Reported measurements

According to lab measurements, InPS4 (I-4) has an elastic constant C33 of 40.7 GPa.
According to lab measurements, Os (P63/mmc, 300 K) has an elastic constant C33 of 819.9 GPa.
In the laboratory, CdSe (P63mc, 300 K) shows an elastic constant C33 of 84.51 GPa.
In the laboratory, La1.86Sr0.14CuO4 (I4/mmm, tetragonal) shows an elastic constant C33 of 257.1 GPa.
In the laboratory, SnSe (Pnma) shows an elastic constant C33 of 32.4 GPa.
In the laboratory, Mg0.982Mn0.018O2H2 (P-3m1) shows an elastic constant C33 of 49.7 GPa.
In the laboratory, ZnF2 (P42/mnm) shows an elastic constant C33 of 192.2 GPa.
In the laboratory, KC8 (Fddd) shows an elastic constant C33 of 47 GPa.
In the laboratory, CH4N2S (Pnma, 293 K) shows an elastic constant C33 of 14.86 GPa.
In the laboratory, Y (P63/mmc, 295 K) shows an elastic constant C33 of 76.9 GPa.
In the laboratory, La2CuO4 (Cmce, orthorhombic) shows an elastic constant C33 of 173 GPa.
According to lab measurements, Hf (P63/mmc) has an elastic constant C33 of 204.4 GPa.